Measured properties

[experimental] CoSi (P213): EXAFS Debye-Waller factor (mean-square spread of the distance, thermal plus static) of the nearest Co-Co pair at room temperature in unsubstituted CoSi, the x = 0 reference of a CoSi1-xGex series; absolute value, +/-0.4: value = 3.2 1e-3 A^2
[experimental] CoSi (P213): EXAFS Debye-Waller factor (mean-square spread of the distance, thermal plus static) of the first-shell Co-Si pair at room temperature with 15% of the Si in CoSi replaced by Ge; absolute value, +/-0.3, up from 5.9 in pure CoSi: value = 7.2 1e-3 A^2
[experimental] CoSi (P213): EXAFS Debye-Waller factor (mean-square spread of the distance, thermal plus static) of the first-shell Co-Si pair at room temperature with 5% of the Si in CoSi replaced by Ge; absolute value, +/-0.5, against 5.9 in pure CoSi: value = 6.5 1e-3 A^2